Forbidden gap
- Co3Th7: 0 eV
- ThRh3: 0 eV
- CuTh2: 0 eV
- Th3P4: 0.43 eV
- ThC: 0 eV
- ThPt2B2C: 0 eV
- C2CoTh: 0 eV
- ThNi5: 0 eV
- Sm2Ti2O7: 3.5 eV
- Ti0.625Mo0.375: 0 eV